Values from experiment

- C7H6CuIN4 (P-1, 293 K): unit cell (measured) 12.4 Å³ per atom
- CoCO4N11H12 (P-1, 133 K): unit cell (measured) 8.7 Å³ per atom
- BaPd2As2 (I4/mmm, ThCr2Si2-type tetragonal, 300 K): unit cell (measured) a = 4.49 Å, c = 10.32 Å
- GeBi2O5 (Pnma): unit cell (measured) a = 10.82 Å, b = 3.79 Å, c = 10.76 Å, 13.8 Å³ per atom
- CH5O4N3 (P21/c): unit cell (measured) 9.3 Å³ per atom
- Mn3Cu0.5Ga0.5N0.91 (Pm-3m, 295 K): unit cell (measured) a = 3.9 Å
- CaB12H12 (C2/c, 293 K): unit cell (measured) 9.3 Å³ per atom
- CoNb2O6 (Pbcn, orthorhombic columbite, Pbcn setting, 2.5 K): unit cell (measured) a = 14.13 Å, b = 5.7 Å, c = 5.04 Å
- CsUSeClO5 (P21/c, 296 K): unit cell (measured) 21.4 Å³ per atom
- CuSe2 (Pnnm): unit cell (measured) a = 5.02 Å, b = 6.2 Å, c = 3.75 Å, 19.4 Å³ per atom
- RbFe2Se3 (Cmcm): unit cell (measured) a = 9.51 Å, b = 11.58 Å, c = 5.64 Å
- RuP4 (P-1): unit cell (measured) c = 7.52 Å
- C8H6ClNO4 (P-1, 293 K): unit cell (measured) 11.4 Å³ per atom
- Cd0.96Cu0.04O (Fm-3m, film): unit cell (measured) a = 4.68 Å
- K5AuP2 (P63/mmc): unit cell (measured) c = 18.72 Å
- SrS (Fm-3m): unit cell (measured) a = 6.01 Å
- CaAlSi (P6/mmm): unit cell (measured) c = 4.4 Å
- Sb16Te3 (R-3m, powder, 90 K): unit cell (measured) a = 4.28 Å, c = 108.7 Å
- NiSb2O6 (P42/mnm, powder, tetragonal trirutile): unit cell (measured) a = 4.64 Å, c = 9.22 Å
- KMnF4 (P21/c, powder, 291 K): unit cell (measured) b = 7.66 Å
- SrTeO3 (P21/c, powder, 293 K): unit cell (measured) a = 6.78 Å, b = 7.22 Å, c = 8.68 Å
- ZnAl2O4 (Fd-3m, powder, 295 K): unit cell (measured) a = 8.09 Å
- TlNi2Se2 (I4/mmm): unit cell (measured) a = 3.87 Å
- GdC2 (I4/mmm): unit cell (measured) a = 3.72 Å, c = 6.28 Å
- Fe2.72Al0.16O4 (Fd-3m): unit cell (measured) a = 8.38 Å
- Ce0.6La0.4Ni9Si4 (I4/mcm, tetragonal ordered variant of NaZn13 type): unit cell (measured) a = 7.84 Å, c = 11.45 Å
- Li2O (Fm-3m): unit cell (measured) a = 4.61 Å, 8.2 Å³ per atom
- BaSnO3 (Pm-3m, powder): unit cell (measured) a = 4.13 Å
- SbAsO3 (P21/c): unit cell (measured) a = 4.58 Å, b = 13.16 Å
- NdNi5Sn (P63/mmc): unit cell (measured) c = 19.76 Å
- GdNi5 (P6/mmm): unit cell (measured) a = 4.91 Å, c = 3.96 Å
- Fe3Pb4ClO8 (P4mm): unit cell (measured) a = 3.92 Å, c = 15.31 Å, 14.7 Å³ per atom